Table 8. Forbidden gap of some solids
Material	Eg (eV)
PrLuSe3	1.56
LuBi	0
LuFe2O4	0.5
Lu0.5Tm0.5VO4	3.66
Ba3Lu4O9	5.64
Ge10Ir4Lu5	0